Band gap
- Cs3Sb1.86Bi0.14Cl9: 2.88 eV
- Cs2SnCl5.77Br0.23: 4.63 eV